TaON (P21/c)'s energy gap is about 2.4 eV.

The valence and conduction bands of barium tantalum oxynitride (BaTaO2N) are separated by approximately 1.8 eV.

SbTaO4 is known to have an energy gap of 3.7 eV.

Strontium yttrium tantalate is a wide-gap material whose energy gap is 4.7 eV.